| Material | E_g (eV) |
|---|---|
| Ag₂WO₄ | 3.21 |
| CsZn0.25W1.75O6 | 3.5 |
| Pr₃WO₆Cl₃ | 3.34 |
| WSe₂ | 1.2 |
| Ba0.75Sr1.25ZnWO6 | 3.58 |
| RbWTaO₆ | 3.8 |
| Zn₃WN₄ | 4.0 |
| MgWO₄ | 4.06 |
| WP₂ | 0 |
| Pb₂WO₅ (C2/m) | 3.9 |